ZnF2 has a wider band gap (7.0 eV) than Nb3O7F (3.39 eV). The band gap of TiOF2 is around 2.97 eV. The conduction band of LaSeF (P4/nmm) lies 2.2 eV above its valence band. What is the band gap of CeSF? It is 2.08 eV. GdSF is a semiconductor. Its band gap is 2.53 eV. Sn3PO4F3 is a wide-gap material. Its band gap is 4.31 eV. The band gap of KCa2Fe4As4F2 is 0 eV, as it is metallic. Sr2F2Bi0.667S2 and Zn2NF have band gaps of 1.85 and 2.8 eV, respectively.